| formula | value [1e-5 1/MPa], experimental |
|---|---|
| Pt (Fm-3m, 300 K): Pressure coefficient of the electrical resistance of a platinum wire, (1/R0) dR/dP, at 300 K, from a linear fit over 0 to 70 MPa of hydrostatic pressure; negative means the resistance falls under pressure (resistance, not corrected for the wire's change of size; longer of two wires) | -1.95 |